[experimental] Mn2Sb2O7 (Fd-3m, though the spins freeze into a glass below 5.5 K, down to 37 mK, by neutron diffraction, on a powder): magnetic order = none